RhTeCl is a semiconductor. Its band gap is around 0.7 eV.

What is the band gap of Hg3Te2Cl2? It is approximately 2.63 eV.

The valence and conduction bands of copper(I) tetrachloroaluminate (CuAlCl4) are separated by 4.39 eV.

Cd3PCl3 is a semiconductor. Its band gap is 2.7 eV.